For Rb2PtI6, Eg = 1.33 eV.

How wide is the band gap in RbAu(IO3)4? It's about 2.5 eV.

With a band gap of 1.75 eV, RbHgSbSe3 is a semiconductor.

What is the band gap of RbPb2Br4I? It is about 2.94 eV.